Reported measurements

By experiment, one obtains for Sm3Rh2 (R-3) a unit cell of a = 8.701 Å, c = 16.526 Å, 24.08 Å³ per atom.

Measurements on Cs5Sb8 (P21/c) yield a unit cell of 43.21 Å³ per atom.

Measurements on MgSb2H24O18 (P3, powder, brandholzite (trigonal), 300 K) yield a unit cell of a = 16.106 Å, c = 9.864 Å.

By experiment, one obtains for CoCl2C3H6N4 (P-1, powder, triclinic chain coordination compound, 295 K) a unit cell of a = 6.716 Å, b = 7.599 Å, c = 8.923 Å.

By experiment, one obtains for MgNiGeO4 (Fd-3m) a unit cell of a = 8.227 Å.

By experiment, one obtains for ScBIr3 (Pm-3m) a unit cell of a = 3.999 Å, 12.79 Å³ per atom.

By experiment, one obtains for UIN (P4/nmm) a unit cell of a = 3.99 Å, c = 9.206 Å, 24.43 Å³ per atom.

Measurements on Na3AgO2 (Ibam) yield a unit cell of a = 5.463 Å, b = 10.926 Å, c = 5.926 Å, 14.74 Å³ per atom.

Measurements on C10H7ClN4 (P-1, 293 K) yield a unit cell of 10.65 Å³ per atom.

Measurements on LiCdBO3 (P-1) yield a unit cell of 10.99 Å³ per atom.

Measurements on Fe0.70Ni0.30 (Fm-3m) yield a unit cell of a = 3.588 Å.

By experiment, one obtains for LiBi (P4/mmm, powder) a unit cell of a = 3.364 Å, c = 4.246 Å.

By experiment, one obtains for Cu4Pd (Fm-3m) a unit cell of a = 3.675 Å.

By experiment, one obtains for NiO (Fm-3m, powder) a unit cell of a = 4.17 Å.

Measurements on Mn7C3 (Pnma, powder, 298 K) yield a unit cell of a = 4.543 Å, b = 6.954 Å, c = 11.973 Å.

Measurements on VInO4 (Cmcm) yield a unit cell of a = 5.765 Å, b = 8.542 Å, c = 6.592 Å, 13.53 Å³ per atom.